Band-gap energy
- CsZnGdTe3: 2.12 eV
- Zn2Te3O8: 3.75 eV